CePtSi₂ is a metallic conductor, and has no band gap.

U₂Pt₂In is a metallic conductor, and has no band gap.

For LaPtSi, the band gap is zero.

PtCoO₂ is a metal (Eg = 0 eV).